| Material | Band gap (eV) |
|---|---|
| Hg3AsSe4Br | 2.1 |
| HgGaInS4 | 2.41 |
| K2Hg6S7 | 1.51 |
| InHg | 0 |
| Hg5In2Te8 | 0.7 |
| HgSO4 | 4.13 |